Measured properties

[experimental] Pb7Cl2F12 (P-6): unit cell = a = 10.27 Å, c = 3.99 Å, 17.4 Å³ per atom